{"formula": "YTaO4 (P2/c)", "source": "experimental", "unit cell": "a = 5.11 Å, c = 5.292 Å"}
{"formula": "MnPt0.5Ir0.5Sn (F-43m, cubic half-Heusler, 300 K)", "source": "experimental", "unit cell": "a = 6.23 Å"}
{"formula": "C8H4N (P-1, 293 K)", "source": "experimental", "unit cell": "10.40 Å³ per atom"}
{"formula": "CrH5C4O8 (P-1, 298 K)", "source": "experimental", "unit cell": "10.92 Å³ per atom"}
{"formula": "AgMo2P3O13 (P21/c)", "source": "experimental", "unit cell": "13.10 Å³ per atom"}
{"formula": "ZrScMo2VO12 (Pbcn, ceramic, orthorhombic Sc2Mo3O12-type, Pbcn setting, 300 K)", "source": "experimental", "unit cell": "a = 13.166 Å, b = 9.494 Å, c = 9.586 Å"}
{"formula": "U2Rh2Sn (P4/mbm)", "source": "experimental", "unit cell": "a = 7.534 Å"}
{"formula": "YV6Sn6 (P6/mmm)", "source": "experimental", "unit cell": "a = 5.527 Å, c = 9.191 Å"}